Germanium phosphide is characterized by a band gap of 0.9 eV.

Na₂ZnGe₂Se₆'s band gap is about 2.36 eV.

What is the band gap of CsGeB₃O₇? It is 5.76 eV.

GeV₄S₈ (F-43m)'s band gap is around 0.3 eV.

SrGeO₃ (Pm-3m) is a semiconductor with a band gap of 2.7 eV.

Sr₂CdGe₂OS₆ has a band gap of 3.13 eV.

The band gap of Ca₃Ir₄Ge₁₃ is 0 eV, as it is metallic.

The valence and conduction bands of cadmium orthogermanate are separated by 3.15 eV.

Another example is Li₂ZnGeSe₄, with a band gap of around 2.5 eV.

Zinc orthogermanate (Zn₂GeO₄) is a wide-gap material with a band gap of around 4.68 eV.